For MgTiO3, E_g = 3.7 eV. LaCoAsO is a metal (E_g = 0 eV). For BaCoSO, the band gap is about 1.3 eV. The valence and conduction bands of C8H22N2OBi2I8 are separated by 1.91 eV.